Energy gap
- BiOCl: 3.22 eV
- BiPO4 (P21/c): 3.85 eV
- Bi1.5Sb0.5YO4Cl: 2.1 eV
- Bi3Ni: 0 eV
- ZnBi12O20: 2.69 eV
- BiS2: 1.1 eV